La3Ni2B2N3 has a bandgap of 0 eV. It is a metal. The conduction band of YSeBO2 lies 3.45 eV above its valence band. CH6BF4N3's bandgap is approximately 6.42 eV. Going from B4.3C to Ba2B5O9Cl, the bandgap rises from 2.09 eV to 6.56 eV. Ba2Cd(BO2)6 possesses a bandgap of approximately 4.59 eV. Nb3B2 has no bandgap: it is a metal. B6Th is a metal, with no bandgap. How wide is the bandgap in B2O3? It's approximately 9.0 eV. Fe5SiB2 is a metal, with no bandgap.